The accepted value for the energy gap of AgHgPS4 is 2.63 eV. The energy gap of Rb2Ag2GeSe4 is around 1.83 eV. CsAgTeS3 is a semiconductor. Its energy gap is 2.4 eV. The energy gap of KAg3Se2 is 1.0 eV. E_g(AgIn0.95Sn0.05O2) = 2.05 eV. Ag2MnSnS4 is a semiconductor. Its energy gap is approximately 2.0 eV.